Laboratory data

Experiments find that Ag0.668Al0.332 (P63/mmc) has a unit cell of a = 2.89 Å.
Experiment gives C8H20Br8N2Pb (P-1, 296 K) a unit cell of 14.24 Å³ per atom.
Experiment gives Mo2VAlC1.6O0.4 (P63/mmc) a unit cell of a = 2.97 Å, c = 18.4 Å.
Experiments find that KHoF4 (P31, 293 K) has a unit cell of a = 14.19 Å, c = 10.2 Å, 16.47 Å³ per atom.
Experiments find that Ag2S (P21/c) has a unit cell of 17.97 Å³ per atom.
Experiment gives RbSrCO3F (P-6m2) a unit cell of a = 5.3 Å, c = 4.79 Å.
Experiments find that V0.3Nb1.7SC (P63/mmc, 293 K) has a unit cell of a = 3.283 Å, c = 11.468 Å.
Experiment gives V2P2H6PbO14 (Cc) a unit cell of 10.32 Å³ per atom.
Experiments find that ErSbPd (F-43m) has a unit cell of a = 6.472 Å.
Experiment gives Sr3UO6 (P21) a unit cell of 15.75 Å³ per atom.
Experiment gives ThAs8O18 (C2/c, 293 K) a unit cell of 15.02 Å³ per atom.
Experiment gives PH6SN3 (Pbca) a unit cell of a = 9.223 Å, b = 9.538 Å, c = 10.584 Å, 10.58 Å³ per atom.
Experiments find that Nb0.6Ta0.4S2 (R3m, 3-layer polytype) has a unit cell of a = 3.342 Å, c = 17.86 Å.
Experiment gives Pb1O1.968 (P42/mnm) a unit cell of a = 4.951 Å, c = 3.383 Å.
Experiment gives Tl4Mo5O17 (P-1) a unit cell of 16.20 Å³ per atom.
Experiment gives Lu2Pt3Al4 (Pnma, orthorhombic Ce2Ir3Sb4-type) a unit cell of a = 13.434 Å, b = 4.164 Å, c = 11.411 Å.
Experiment gives Zn3FeV8O16 (Fd-3m) a unit cell of a = 8.41 Å.
Experiments find that H10C5S2N2 (C2/c, 120 K) has a unit cell of 9.10 Å³ per atom.
Experiments find that Mg0.2Mn0.2Fe0.2Co0.2Ni0.2O (Fm-3m, rocksalt, 300 K) has a unit cell of a = 4.283 Å.
Experiment gives TbVO4 (I41/amd) a unit cell of a = 7.177 Å, c = 6.329 Å, 13.58 Å³ per atom.
Experiments find that RuPbO3 (Imma, powder, 25 K) has a unit cell of a = 5.57 Å, b = 7.745 Å, c = 5.662 Å.
Experiment gives C9H4N2O (C2/m, 296 K) a unit cell of 10.04 Å³ per atom.
Experiments find that YPO4 (I41/amd) has a unit cell of a = 6.878 Å, c = 6.036 Å, 11.90 Å³ per atom.
Experiment gives NaCaB5H16O17 (P-1) a unit cell of 8.61 Å³ per atom.